LiTa3(Bi2O7)2 is known to have a gap of approximately 3.5 eV. What is the gap of LiLu(MoO4)2? It is 3.58 eV. The gap in Pb3MgNb2O9 amounts to 3.41 eV. What is the gap of Ca0.98Mg0.02TiO3? It is approximately 3.44 eV. The gap in BaLa2ZnO5 amounts to around 4.7 eV. The gap of Pu2TeO2 (0.65 eV) is narrower than that of GdNbO4 (4.93 eV). DyVO4 and In(PO3)3 have gaps of 3.72 and 5.6 eV, respectively. Eg(BaIrO3) = 0.15 eV.